Experimental results

- CsSe4 (Pbcm): unit cell (lab-measured) a = 10.06 Å, b = 13.87 Å, c = 18.96 Å, 33.1 Å³ per atom
- TbAu3Al7 (R-3c, 295 K): unit cell (lab-measured) c = 20.96 Å
- BaSnO3 (Pm-3m): unit cell (lab-measured) a = 4.11 Å, 13.9 Å³ per atom
- Tb2BiO2 (I4/mmm, powder): unit cell (lab-measured) c = 13.32 Å
- GdFeSi (P4/nmm, polycrystal): unit cell (lab-measured) a = 4.01 Å, c = 6.81 Å
- Si2Cl2O3 (R-3, 291 K): unit cell (lab-measured) a = 12.35 Å, c = 12.93 Å, 20.3 Å³ per atom
- Mn0.55Pb0.33Bi2.10Te4 (R-3m): unit cell (lab-measured) a = 4.38 Å, c = 41.2 Å
- KNaFeSi4O10 (P-1): unit cell (lab-measured) 13.7 Å³ per atom